| Material | $E_g$ (eV) |
|---|---|
| LaPt2 | 0 |
| GePt | 0 |
| PtS | 0.64 |
| BaPt4Ge12 | 0 |